compound	value (measured) [A per mol% CdS]
CdS (P63mc, powder): Slope of lattice constant c with CdS content in wurtzite (Cd,Zn)S, linear over the whole range; positive means c grows with Cd, so c shrinks by this much for each 1% of Cd replaced by Zn	0.004555